Gap
- NbRuB: 0 eV
- niobium diarsenide (NbAs2): 0 eV
- NbPtGe: 0 eV
- CoNb3S6: 0 eV
- Nb2Be17: 0 eV
- Ba0.5Sr0.5Nb2O6: 3.4 eV
- triniobium tin: 0 eV
- Hg2Nb2O7: 1.8 eV
- niobium dioxide fluoride: 3.2 eV
- barium metaniobate: 3.77 eV